Ti3Au is a metal, with no band gap.

PrTi2Al20 is metallic, so its band gap is 0 eV.

How wide is the band gap in TiSe2? It's about 0.08 eV.

Zn2TiO4 possesses a band gap of 3.44 eV.